Si0.096Ge0.882Sn0.022 is characterized by a bandgap of about 0.74 eV.

The accepted value for the bandgap of SrHgSnS₄ is around 2.72 eV.

Pb0.85Sn0.15Te is characterized by a bandgap of around 0.11 eV.

For Tl₂SnHgSe₄, the bandgap is 1.26 eV.